The band gap is 3.42 eV for cesium sodium bismuth chloride and 1.92 eV for PbBi2O6.